For LaTaON₂, the forbidden gap is around 2.0 eV.

LaRhSn is a metal, with no forbidden gap.

Another example is LaCd₃P₃, with a forbidden gap of around 0.73 eV.

How wide is the forbidden gap in K₂La₂Ti₃O₁₀? It's 3.6 eV.

Take the forbidden gap of LaFS0.51Se0.49 to be about 2.35 eV.

For Ge₅Ir₃La₂, the forbidden gap is zero.